- BaTiO3 (R3m): Temperature of the transition from orthorhombic ferroelectric to rhombohedral ferroelectric order in Fe-doped BaTiO3 (the transition temperature itself, not a shift; one value is given for crystals with 0.075 and 0.3 at% Fe): value (measured) 198 K
- Co4N (Pm-3m, powder): Curie-Weiss temperature (negative means antiferromagnetic interactions) of antiperovskite SnNCo3, i.e. Co4N with every corner Co (one Co in four) replaced by Sn; the sample stays paramagnetic, with no magnetic order down to 2 K: value (measured) -22.3 K
- TiSe2 (P-3m1): Ordering temperature of the commensurate 2x2x2 charge-density wave in unsubstituted TiSe2 (x = 0 reference of a TiSe2-xSx series), +/- 6 K: value (measured) 203 K
- CuGeO3 (Pmma): Spin-Peierls (chain dimerisation) transition temperature with 2% of the Cu replaced by Co, lower than in the undoped crystal; EPR suggests that only about a tenth of the chains still dimerise: value (measured) 12 K
- SrMnO3 (P63/mmc, 4-layer polytype, powder): Approximate Néel temperature (antiferromagnetic order) of 4H SrMnO3 with no Ba, the reference for the Ba-substituted samples: value (measured) 280 K
- CdTe (F-43m): Temperature below which the linear thermal expansion coefficient turns negative on cooling, in CdTe with 70% or 80% of the Cd replaced by Hg (Hg0.7Cd0.3Te and Hg0.8Cd0.2Te; one value reported for both): value (measured) 64 K
- Ca(FeAs)2 (I4/mmm): Temperature, on cooling, of the first-order transition from tetragonal to collapsed tetragonal (short c axis) with 2.7% of the Fe in CaFe2As2 replaced by Ru; it rises with Ru content: value (measured) 73 K
- CsP(HO2)2 (P21): Ferroelectric ordering temperature of CsH2PO4 under 0.33 GPa of hydrostatic compression (not biaxial strain), the point where ferroelectric order gives way to antiferroelectric order; lowered from 153 K at zero pressure: value (measured) 124.6 K
- MnNi3 (Pm-3m): Ferromagnetic Curie temperature of MnNi3 with 50% of the Mn replaced by Al: value (measured) 432 K
- NiPS3 (C2/m): Néel temperature (zigzag antiferromagnetic order) of bulk NiPS3, the reference for few-layer sheets: value (measured) 155 K
- Cr2TeO6 (P42/mnm, powder): Néel temperature of Cr2TeO6, below which the Cr spins order antiferromagnetically, taken from the broad maximum of the magnetisation against temperature: value (measured) 90 K
- NaCN (Pmmn, powder): Antiferroelectric (head-to-tail) ordering temperature of the CN dipoles, Immm to Pmmn, in pure NaCN, the reference for K substitution: value (measured) 172 K
- TePb (Fm-3m, film): Ferroelectric ordering temperature (cubic to rhombohedral on cooling) of PbTe with 3% of the Pb replaced by Ge; pure PbTe stays cubic: value (measured) 100 K
- Fe2SiO4 (Fd-3m, powder): Temperature below which incommensurate, modulated antiferromagnetic order appears in spinel Fe2SiO4 with no Ge (x = 0); it falls to about 9 K when all Si is replaced by Ge: value (measured) 12 K
- Mn2AlB2 (Cmmm): Curie temperature (ferromagnetic order) with all of the Mn replaced by Fe (Fe2AlB2): value (measured) 275 K
- Ag (Fm-3m): Spin-glass freezing temperature of the Mn moments in silver containing 150 ppm Mn, in the zero-field limit, from the maximum of the nonlinear susceptibility: value (measured) 0.15 K
- CuGeO3 (Pmma): Spin-Peierls (chain dimerisation) transition temperature with 0.85% of the Cu replaced by Ni, down from 14.25 K in the undoped crystal: value (measured) 12.55 K
- Sr(FeAs)2 (I4/mmm): Néel temperature of antiferromagnetic spin-density-wave order in SrFe2As2 under 2.5 GPa of hydrostatic compression (not biaxial strain): about 160 K, lowered from 198 K at ambient pressure: value (measured) 160 K
- SrRuO3 (Pnma): temperature above which bulk SrRuO3 changes from Pnma to Imma: value (measured) 685 K
- SrRuO3 (Pnma): temperature above which bulk SrRuO3 changes from I4/mcm to cubic Pm-3m: value (measured) 950 K
- LaMnSi (P4/nmm): Approximate Néel temperature of LaMnSi, below which the Mn spins order as a stack of (001) planes that are each antiferromagnetic within the plane: value (measured) 310 K
- YVO3 (Pnma, film, 30 nm): Temperature (given as about 70-72 K) at which a YVO3 film about 30 nm thick passes from C-type orbital / G-type antiferromagnetic order (below) to G-type orbital / C-type antiferromagnetic order (above), from Raman modes tied to the orbital order. It is similar to the bulk crystal's, quoted as about 71 K and as 77 K on heating. The film is under tensile strain on NdGaO3(110) and capped with LaAlO3, not free-standing: value (measured) 70 K
- LuMn6Sn6 (P6/mmm): Néel temperature, to a collinear antiferromagnet of ferromagnetic Mn planes stacked up-up-down-down along c: value (measured) 395 K
- CrNiO4 (Cmcm, powder): Néel temperature (antiferromagnetic order) of CoCrO4, the end member with all Ni replaced by Co (x = 1); lower than the 23 K of NiCrO4 in the same study: value (measured) 14 K
- KIO3 (P1): Temperature above which KIO3 is rhombohedral (phase I) at ambient pressure; on heating, the triclinic P1 phase first passes at 345.5 K into an intermediate monoclinic phase, which becomes rhombohedral at this temperature: value (measured) 485 K
- Fe2B (I4/mcm): Ferromagnetic Curie temperature of (Fe1-xCox)2B with 35% of the Fe replaced by Co (x = 0.35): value (measured) 930 K
- SrAl4 (I4/mmm): Charge-density-wave ordering temperature of SrAl2Ga2 (half of the Al replaced by Ga, x = 0.5), taken as the temperature below which first-order X-ray satellites appear; lower than the 243 K of pure SrAl4: value (measured) 42 K
- Al2CuO4 (Fd-3m, powder): Spin-glass transition temperature (zero-frequency limit of the ac susceptibility peak) with 40% of the Al in CuAl2O4 replaced by Ga, up from 1.82 K with none: value (measured) 2.19 K
- VO2 (P42/mnm, film, 2 nm, (001) face): Temperature of the metal-insulator transition (rutile metal above, V-V dimerised insulator below) of a VO2(001) film about 2 nm thick strained to TiO2(001), raised from 293 K at 7-10 nm: value (measured) 309 K
- MnFe2Si (Fm-3m, polycrystal): Ferromagnetic Curie temperature of MnFe1.8Co0.2Si (10% of the Fe replaced by Co), up from 220 K in undoped MnFe2Si: value (measured) 368 K
- CaMn2P2 (P-3m1): Néel temperature of CaMn2P2: first-order transition from the paramagnet to commensurate antiferromagnetic order on cooling: value (measured) 69.8 K
- Sb2Te3 (R-3m, nanostructure): Upper limit on any magnetic ordering temperature of Sb1.9Co0.1Te3 nanoplates (Co on 5% of Sb sites): no magnetic order, paramagnetic from 300 K down to this, the lowest temperature measured: value (measured) 5 K